RbUO3Cl (P21/m, 296 K) by measurement -> unit cell a = 7.36 Å, b = 4.113 Å, c = 8.556 Å
FeCo2Si (Fm-3m) by measurement -> unit cell a = 5.658 Å
RbZnB(PO4)2 (P-1) by measurement -> unit cell a = 7.439 Å, b = 7.639 Å, c = 7.861 Å
BaHgGeSe4 (Ama2, 153 K) by measurement -> unit cell a = 11.255 Å, b = 11.033 Å, c = 6.685 Å
Ba3GdInS6 (R-3c, 153 K) by measurement -> unit cell a = 12.072 Å, c = 13.816 Å, 26.42 Å³ per atom
Ta2AgF12 (P-1) by measurement -> unit cell 14.84 Å³ per atom
LiCr0.5Mn1.5O4 (Fd-3m) by measurement -> unit cell a = 8.206 Å
LiMgP (F-43m, powder, cubic MgAgAs type (C1b, half-Heusler)) by measurement -> unit cell a = 6.01 Å
H4C6SCl2O2 (P21/c, 100 K) by measurement -> unit cell 13.02 Å³ per atom
H10C4INO (P21/c, 294 K) by measurement -> unit cell 10.38 Å³ per atom
V2PO5 (C2/c, 300 K) by measurement -> unit cell a = 7.57 Å, b = 7.57 Å, c = 7.232 Å
Sb2WO6 (P-1, 295 K) by measurement -> unit cell 14.04 Å³ per atom